## Ni (Fm-3m, film): First-order (zero-strain) magnetoelastic coupling coefficient B2 of fcc Ni, experimental value: the slope of the magnetic anisotropy energy density with shear strain in the cubic axes, with E = 2 B2 (a1 a2 e12 + a2 a3 e23 + a3 a1 e31), a the direction cosines of the magnetisation, e the tensor strain and tensile strain positive. A positive value means that stretching along [110] and compressing along [1-10] makes [110] the harder of the two. It is a general cubic coefficient, one of the two (with B1) that set the linear response to biaxial (110) strain, and was not measured on a (110)-strained sample
Experimental results
value: 10 MJ/m3